Reported measurements

Task: give the experimental result for H10C5S5N2 (P-1, 293 K).
Answer: unit cell 12.41 Å³ per atom

Q: What unit cell has been measured for InVO4 (Cmcm, powder)?
A: a = 5.733 Å, b = 8.501 Å, c = 6.559 Å.

Task: give the experimental result for Er4O4Se3 (Cmcm, powder, 295 K).
Answer: unit cell a = 3.786 Å

Q: What unit cell has been measured for Pr2NiMnO6 (P21/c, nanostructure, 295 K)?
A: a = 5.443 Å.

Q: What unit cell has been measured for BiB3O6 (C2, monoclinic)?
A: a = 7.116 Å, b = 4.993 Å, c = 6.508 Å.

Task: give the experimental result for KGa2NiP3H4O14 (C2/c, 150 K).
Answer: unit cell 11.28 Å³ per atom

Task: give the experimental result for C10H6CoN6NaO8 (P-1, 293 K).
Answer: unit cell 10.81 Å³ per atom

Q: What unit cell has been measured for CuH3C4IBrN2 (Cmce, 296 K)?
A: a = 8.437 Å, b = 21.875 Å, c = 16.757 Å, 16.11 Å³ per atom.